Experimental results

When Eu2B5BrO9 (Pnn2) is measured, the unit cell is a = 11.382 Å, b = 11.503 Å, c = 6.484 Å, 12.48 Å³ per atom.
When CuAg7As4ClO14 (Cc) is measured, the unit cell is 14.18 Å³ per atom.
Researchers measured N2H9CuC5O5 (P-1, 120 K) and found that its unit cell is 9.18 Å³ per atom.
When Sr3ErRhO6 (R-3c, powder) is measured, the unit cell is a = 9.756 Å, c = 11.292 Å.
Researchers measured RbYTe2O6 (Pnma, 298 K) and found that its unit cell is a = 13.728 Å, b = 6.041 Å, c = 8.632 Å, 17.90 Å³ per atom.
Researchers measured PbWO4 (I41/a) and found that its unit cell is a = 5.5 Å, c = 12.12 Å, 15.28 Å³ per atom.
When Li2Mn0.3Fe0.7SiO4 (Pmn21) is measured, the unit cell is a = 6.212 Å, b = 5.381 Å, c = 4.975 Å.
Researchers measured La (Fm-3m) and found that its unit cell is a = 5.291 Å, 37.03 Å³ per atom.
When C8H12BP (P-1, 99 K) is measured, the unit cell is 9.55 Å³ per atom.
Researchers measured K2Zn3S4 (P2/c, powder, 300 K) and found that its unit cell is a = 7.156 Å, b = 5.722 Å, c = 10.857 Å.
Researchers measured K3Gd(BO3)2 (Pnma, 296 K) and found that its unit cell is a = 8.959 Å, b = 7.062 Å, c = 11.143 Å.
Researchers measured MnH16C3N2Cl4O2 (P-1, 100 K) and found that its unit cell is 10.53 Å³ per atom.
When RbCuZrSe3 (Cmcm, 293 K) is measured, the unit cell is a = 3.895 Å.
When Ti(FeGe)6 (P6/mmm, powder, 2 K) is measured, the unit cell is a = 4.998 Å, c = 7.987 Å.
When YbAl3 (Pm-3m) is measured, the unit cell is a = 4.203 Å.
Researchers measured Fe2H13C6N7OF5 (P-1, 296 K) and found that its unit cell is 10.16 Å³ per atom.